Band gap
- Zr4Pd2O: 0 eV
- Pd3Sn2: 0 eV
- UPd2Al3: 0 eV
- YPd2B2C: 0 eV
- SrPd2As2: 0 eV
- PdSSe: 0.65 eV